InN possesses a band gap of 0.7 eV.

Mo₃Ge is a metal, with no band gap.

Ag₂Mo₃Te₃O₁₆'s band gap is around 2.85 eV.

Mo₂N has a band gap of 0 eV. It is a metal.

LiLu(MoO₄)₂ possesses a band gap of 3.58 eV.

Mo₂GaC is metallic, so its band gap is 0 eV.